Experimental results

- ZrCu (Pm-3m): Monoclinic angle beta at room temperature of the P21/m (B19') martensite formed from CsCl-type CuZr (the corresponding angle is 90 degrees in the cubic parent): value (measured) 103.75 degrees
- LaScO3 (Pnma, powder, 295 K): ScO6 octahedral tilt angle, (180° - mean Sc-O-Sc angle)/2, with 40% of the La replaced by Y (up from 15.5° in LaScO3): value (measured) 17.4 degrees
- K2SnCl6 (P4/mnc, powder): Rotation angle (about c) and equal tilt angle (about b) that the SnCl6 octahedra reach at the lowest temperatures in the monoclinic P21/n (P21/c) phase, measured from their orientation in cubic Fm-3m; P4/mnc has rotation but no tilt: value (measured) 8.1 degrees
- CrPS4 (C2/m, nanostructure, 5 layers, 2 K): Approximate tilt of the net magnetic moment of a five-layer CrPS4 sheet away from the sheet normal, towards the a axis (about 10 degrees in the bulk crystal): value (measured) 16 degrees
- La(MnGe)2 (I4/mmm, powder, 2 K): Angle between each Mn moment and the c axis (cone semi-angle; 0 would be a collinear ferromagnet) in the conical state of LaMn2Ge2 at 2 K: value (measured) 58 degrees
- LaScO3 (Pnma, powder, 295 K): ScO6 octahedral tilt angle, (180° - mean Sc-O-Sc angle)/2, with all the La replaced by Y (up from 15.5° in LaScO3): value (measured) 20.4 degrees
- SrTiO3 (Pm-3m, film): Out-of-phase octahedral tilt angle in the TiO2 planes inside the CaTiO3 layers of a (001) (SrTiO3)27/(CaTiO3)27 superlattice, whose SrTiO3 layers stay untilted (measurement error about 2 degrees): value (measured) 10.04 degrees
- LiCaMgSiN3 (C2/m): Increase in the monoclinic angle beta (97.13 degrees without Sr) when 6% of the Ca is replaced by Sr (positive means a wider angle): value (measured) 0.12 degrees